Experiments find that Fe2MoB4 (Immm) has a Young's modulus of 404 GPa.